| Crystal | Band-gap energy (eV) |
|---|---|
| La₄FeSb₂S₁₀ | 1.0 |
| Ca₃AlSb₃ | 0.65 |
| Bi₃SbO₇ | 2.71 |
| CsSbS₆ | 2.25 |
| AgSbO₃ (ilmenite) | 2.4 |
| K₂SbF₂Cl₃ | 4.01 |
| Sb₂Se₃ | 1.2 |
| TiIrSb | 2.4 |
| CdSb | 0.45 |
| TlSbSe₂ | 0.82 |